formula & method & unit cell \\
\hline
Fe3O4 (Fd-3m, 14 K) & experiment & a = 8.38 Å, 10.5 Å³ per atom \\
BaAg2SnSe4 (I222, 298 K) & experiment & a = 7.12 Å, b = 7.5 Å, c = 8.34 Å, 27.8 Å³ per atom \\
ZnPH7C4N2O3 (P212121, 100 K) & experiment & a = 5.25 Å, b = 9.64 Å, c = 14.52 Å, 10.2 Å³ per atom \\
CaGe2 (R-3m, 6-layer polytype, powder) & experiment & a = 3.99 Å, c = 30.64 Å \\
Ga0.9866Ta0.9934Cr0.02O4 (P2/c) & experiment & a = 4.59 Å, b = 5.57 Å, c = 4.96 Å \\
GaSe (R3m, 3-layer polytype, nanostructure) & experiment & a = 3.74 Å \\
Ho2CuTe2S2O14 (P-1, 100 K) & experiment & 13.2 Å³ per atom \\
BaS (Fm-3m, film) & experiment & a = 6.39 Å \\
C5H2O7V (P-1, 296 K) & experiment & 12.1 Å³ per atom \\
Sr2PrSbO6 (P21/c, powder) & experiment & b = 5.97 Å \\
Zr2TlC (P63/mmc) & experiment & a = 3.36 Å, c = 14.78 Å \\
ThTeWO7 (P21/c, 293 K) & experiment & 13.5 Å³ per atom \\